CdS (F-43m, film, optical transmission) | experimental | band gap 2.4 eV
TiO1.92N0.08 (P42/mnm, film, optical reflectivity edge) | experimental | band gap 3.0 eV
EuScCuS3 (Cmcm, powder, diffuse reflectance) | experimental | band gap 1.6 eV
GaAgO2 (Pna21, powder) | experimental | band gap 2.2 eV
MgZn3Te4 (F-43m, UV-vis-NIR transmittance) | experimental | band gap 2.4 eV
Sb2S0.9Se2.1 (Pnma, orthorhombic stibnite-type alloy, UV-vis-NIR transmission) | experimental | band gap 1.2 eV
AgGaSe2 (I-42d) | experimental | band gap 1.8 eV
Cd0.95Mn0.05Te (F-43m, band-edge photoluminescence (acceptor-bound exciton), 0 K) | experimental | band gap 1.7 eV